Np is metallic, so its forbidden gap is 0 eV. Al₂NpPd₅ has a forbidden gap of 0 eV. It is a metal. NpRh₃ has no forbidden gap: it is a metal. What is the forbidden gap of LiNiPO₄? It is about 5.1 eV.